The accepted value for the band gap of dibismuth tritelluride is 0.15 eV.

SnBi₂S₄ has a band gap of 0.54 eV.

For CaBi₂, the band gap is zero.

The band gap is 2.5 eV in Bi₆Fe₂Ti₃O₁₈, against 0.6 eV in AgBi₃S₅.

C₂₄H₅₆BiI₉N₄ is a semiconductor whose band gap is about 1.58 eV.